Forbidden gap
- Tl2SnSe3: 1.3 eV
- InTlSnS4: 1.8 eV
- In0.75Tl0.25: 0 eV
- CdTl2Se4: 0.84 eV
- Tl4PbTe3: 0.19 eV
- TlPbI3: 2.3 eV
- Tl2GeS3: 2.3 eV
- Tl3VS4: 1.8 eV
- TlMo6O17: 0 eV
- TlSbP2S6: 2.34 eV